Laboratory data

- Ho (P63/mmc, along c, 295 K): linear thermal expansion coefficient (measured) 19.5 10⁻⁶/K